Some typical values of the band gap are 0.58 eV for KPbBiSe3, 2.02 eV for Bi4Br3IO4, 1.2 eV for Cu3BiS3 and 1.5 eV for bismuth selenobromide.